Table 9. Band gap of some solids
Material	E_g (eV)
titanium monoarsenide (TiAs)	0
CsEuAsS₃	2.0
germanium diarsenide	1.06
LiEuAsS₃	2.0
zinc arsenide (Zn₃As₂)	0.93
ThAsSe	0